Band gap
- Bi₂Ti₂O₇: 3.0 eV
- Gd₄Ti(SeO)₄: 0.38 eV
- Ti0.875V0.125O2: 2.59 eV
- TiB₂: 0 eV
- Ca2.5Sr0.5Ti2O7: 3.9 eV
- Y₂Ti₂O₅S₂: 1.9 eV
- TiNi₂Sn: 0 eV
- Ca0.98Mg0.02TiO3: 3.44 eV
- Bi0.5Na0.5TiO3: 3.3 eV
- MgTi(NiSb)₂: 0.22 eV